Ga2Se3 (sphalerite) is known to have a gap of 1.98 eV.

The conduction band of GaCuO2 (Pna21) lies around 1.47 eV above its valence band.